PbTl2
Forbidden gap: 0 eV

Pb14As6S23
Forbidden gap: 1.38 eV

Pb9Sb22S42
Forbidden gap: 1.48 eV

PbBr2
Forbidden gap: 4.23 eV

PbTa4O11
Forbidden gap: 3.8 eV

Cs4PbBr6
Forbidden gap: 3.9 eV

Pb0.4Ca0.3Sr0.3MoO4
Forbidden gap: 3.4 eV

Pb2As2S5
Forbidden gap: 1.64 eV

Cu2PbO2
Forbidden gap: 1.7 eV

PbTe0.5Se0.35S0.15
Forbidden gap: 0.33 eV